Reported measurements

- Ce3Ni2Sn7 (Cmmm): unit cell (measured) a = 4.565 Å, b = 27.31 Å, c = 4.565 Å, 23.71 Å³ per atom
- EuIn4Ir (Cmcm, 293 K): unit cell (measured) a = 4.562 Å, b = 17.059 Å, c = 7.306 Å, 23.69 Å³ per atom
- CaH4SO6 (C2/c, 320 K): unit cell (measured) 10.32 Å³ per atom
- Ce(SiPt)2 (P4/nmm, powder): unit cell (measured) a = 4.25 Å, c = 9.8 Å
- GdAsO4 (I41/amd): unit cell (measured) a = 7.14 Å, c = 6.34 Å
- TiO2 (C2/m, powder): unit cell (measured) a = 12.179 Å, b = 3.741 Å, c = 6.525 Å
- YMg2 (P63/mmc): unit cell (measured) a = 6.037 Å, c = 9.752 Å, 25.65 Å³ per atom
- C2H8N6NiS2 (P21/c, 293 K): unit cell (measured) b = 6.941 Å
- Dy0.5Y0.5MnO3 (P63cm, hexagonal manganite, 300 K): unit cell (measured) a = 6.161 Å, c = 11.446 Å
- H3C4S2BrO3 (Pccn, 298 K): unit cell (measured) a = 13.763 Å, b = 14.454 Å, c = 7.702 Å, 14.73 Å³ per atom
- K4Br2O (I4/mmm): unit cell (measured) a = 5.145 Å, c = 16.527 Å
- Au(OF3)2 (P-1): unit cell (measured) a = 4.933 Å, b = 4.973 Å, c = 5.006 Å
- CaH2O2 (P-3m1): unit cell (measured) a = 3.592 Å, c = 4.906 Å, 10.96 Å³ per atom
- SrAu2O4 (I41/a): unit cell (measured) a = 6.182 Å, c = 10.17 Å, 13.88 Å³ per atom
- TiPbO3 (P4mm, 158 K): unit cell (measured) a = 3.899 Å, c = 4.167 Å, 12.67 Å³ per atom
- YI3 (R-3, 293 K): unit cell (measured) a = 7.486 Å, c = 20.88 Å, 42.23 Å³ per atom
- ZrS3 (P21/m, powder): unit cell (measured) a = 5.12 Å, b = 3.62 Å, c = 8.98 Å
- CaH4C4O6 (C2/c, 298 K): unit cell (measured) 9.39 Å³ per atom
- HfPd2In (Fm-3m, polycrystal): unit cell (measured) a = 6.53 Å
- PdTe2 (P-3m1): unit cell (measured) a = 4.037 Å, c = 5.13 Å
- CeCuAl (P-62m): unit cell (measured) a = 7.176 Å, c = 4.198 Å
- SrHoCuTe3 (Cmcm, 293 K): unit cell (measured) c = 11.253 Å
- EuB4O7 (Pmn21, powder): unit cell (measured) c = 4.24 Å
- Ga0.6Ni0.4Co (Pm-3m, 295 K): unit cell (measured) a = 2.86 Å
- NbCuO3F (P-1): unit cell (measured) 12.44 Å³ per atom
- Sc7BCl12 (R-3): unit cell (measured) a = 13.014 Å, c = 8.899 Å, 21.75 Å³ per atom
- C4H3BrO2 (P21/c, 173 K): unit cell (measured) 11.89 Å³ per atom
- LaAg (Pm-3m, 295 K): unit cell (measured) a = 3.815 Å
- C2H2N (C2/m, 150 K): unit cell (measured) 9.29 Å³ per atom
- Na4PuH7O9 (P-1, 100 K): unit cell (measured) 11.02 Å³ per atom
- Pu3In (Pm-3m): unit cell (measured) a = 4.702 Å
- C6H4Cl5NSTe2 (P-1, 296 K): unit cell (measured) 18.16 Å³ per atom